LaCuSb2 has no gap: it is a metal.

The conduction band of Cu1.93Zn0.98Si1.03Se4 lies 2.22 eV above its valence band.

Take the gap of Cs3Cu2I5 to be approximately 3.8 eV.

Copper iron tin sulphide is a semiconductor with a gap of 1.5 eV.